K3Ta3B2O12 is known to have an energy gap of about 4.0 eV. E_g(CuWO4) = 2.3 eV. BeO is an insulator with an energy gap of 10.6 eV. ScCuCa0.01O2 has a 3.91 eV energy gap. For GaInO3, the energy gap is around 3.3 eV. The valence and conduction bands of Zn0.51Ga0.49N0.49O0.51 are separated by around 2.65 eV. Y3GaO6 has a wider energy gap (5.49 eV) than Zn0.9Ga0.1N0.1O0.9 (2.82 eV). E_g(U3F12(H2O)) = 3.8 eV. The energy gap of Ca2GdSbO6 is around 4.7 eV.